Table 8. Forbidden gap of some solids
Material	$E_g$ (eV)
Na2W4O13	3.1
BaSrZnWO6	3.5
Mg3(VO4)2	3.85
Fe2TiO5	2.2
Ga2O3 (β)	4.85
NH4Zn2BO3Cl2	6.53